Measured properties

Researchers measured CaH12C4O10 (P-1, 298 K) and found that its unit cell is 9.0 Å³ per atom.
Researchers measured Ca5Si3 (I4/mcm) and found that its unit cell is a = 7.65 Å, c = 14.84 Å, 27.1 Å³ per atom.